Laboratory data

As measured, TmMn2Ge2 (I4/mmm, polycrystal, for Mn, 2 K) is found to have an ordered moment of 2.28 μB.